Values from experiment

V3Se4 (C2/m) was studied experimentally, and its unit cell equals 18.2 Å³ per atom.

As measured, Na2MgPb (P63/mmc, 293 K) is found to have a unit cell of c = 10.17 Å.

As measured, AgYSiS4 (P21/c, 298 K) is found to have a unit cell of a = 8.94 Å.

Li2BPd3 (P4332) was studied experimentally, and its unit cell equals a = 6.75 Å, 12.8 Å³ per atom.

C8H8F4O8Zn (P-1, 293 K) was studied experimentally, and its unit cell equals 10.0 Å³ per atom.

As measured, ZrNiAl (P-62m) is found to have a unit cell of a = 6.92 Å.

CAsF5N2OS2 (P21/c) was studied experimentally, and its unit cell equals a = 7.98 Å, b = 10.41 Å, c = 9.71 Å.

Sm2GeB2O8 (Pbcn, 293 K) was studied experimentally, and its unit cell equals a = 13.61 Å, b = 4.45 Å, c = 9.37 Å, 10.9 Å³ per atom.

Rb7Bi3Cl16 (R-3c, trigonal, ordered, zero-dimensional, hexagonal setting) was studied experimentally, and its unit cell equals a = 13.1 Å, c = 102.91 Å.

As measured, Al0.76Zn0.24 (Fm-3m, 295 K) is found to have a unit cell of a = 4.03 Å.

ZrIr3 (Pm-3m) was studied experimentally, and its unit cell equals a = 3.94 Å, 15.3 Å³ per atom.

As measured, K2FeGe3Se8 (P21, 153 K) is found to have a unit cell of 28.2 Å³ per atom.